Pb₅(VO₄)₃Cl exhibits a band gap of 2.99 eV. Hafnium chloronitride has a band gap of 3.5 eV.